SiH0.8O0.1Cl0.1 is a semiconductor. Its gap is around 2.53 eV. The conduction band of MgSn(OH)₆ lies around 4.09 eV above its valence band. Cu₆Ge₆O₂₄H₁₂ (E_g = 3.76 eV) is a wide-gap material. The conduction band of YH₃ lies 2.45 eV above its valence band. Hf₂Ge has no gap: it is a metal. Ge₃₈Sb₈I₈ has a gap of 1.16 eV.